{"formula": "CeCd (Pm-3m)", "source": "experimental", "unit cell": "a = 3.86 Å, 28.76 Å³ per atom"}
{"formula": "V3B2 (P4/mbm)", "source": "experimental", "unit cell": "a = 5.746 Å, c = 3.036 Å, 10.02 Å³ per atom"}
{"formula": "V3Si (Pm-3n)", "source": "experimental", "unit cell": "a = 4.721 Å, 13.15 Å³ per atom"}
{"formula": "C5H12ONCl (P21/c, 100 K)", "source": "experimental", "unit cell": "8.69 Å³ per atom"}